Gap
- NaI: 5.9 eV
- Cs2NaInCl6: 4.9 eV
- Na3C3N3O3: 5.06 eV
- NaNbO3: 3.4 eV